Some typical values of the band gap are 4.88 eV for PbCl2 and 0 eV for Ta3PbS6.